Reported measurements

## GaSe (P-6m2, 298 K): Shift of the band-edge photoluminescence peak per 1% of biaxial strain in the (0001) plane, with strain = (exx+eyy)/2 and tension positive; the negative sign means tension lowers the gap
Experimental results
value: -275.4 meV/% strain